| Compound | Eg (eV) |
|---|---|
| CaFeSeO (Pnma) | 1.83 |
| Cu2.03Zn1.04Ge0.66Si0.31Se4 | 1.47 |
| RbAgSe4 | 1.58 |
| Dy4O4Se3 | 1.32 |
| GaSe0.32Te0.68 | 1.77 |
| Cs2SnAs2Se9 | 1.45 |
| Pb0.94Sn0.06Se0.94Te0.06 | 0.16 |
| Rb3AuP2Se8 | 2.22 |
| CdCr2Se4 | 1.3 |
| InCuSeS | 1.2 |